Some typical values of the band-gap energy are 1.81 eV for Bi4ClI3O4, 2.18 eV for Bi4O5I2, 2.35 eV for Tl4PbI6 and 1.2 eV for RhI3.